formula	value (experimental) [A per unit V atomic fraction]
Ni (Fm-3m, nanostructure): Slope da/dx of the cubic lattice constant of Ni(1-x)V(x) nanoparticles with V atomic fraction x, for x up to 0.17, from a fitted 3.4964 A at x = 0 (positive means expansion)	0.1898